Laboratory data

formula, source, value [deg C]
"HfO2 (Fm-3m): Temperature of the structural transition of pure HfO2 between tetragonal (P42/nmc, stable below) and cubic fluorite (stable above) at ambient pressure, 2530 deg C; best value from an assessment of experiments", experimental, 2530